Forbidden gap
- PbGa₄S₇: 3.08 eV
- PbO (tetragonal): 1.9 eV
- Pb₉As₄S₁₅: 1.6 eV
- Pb₅(VO₄)₃Cl: 2.99 eV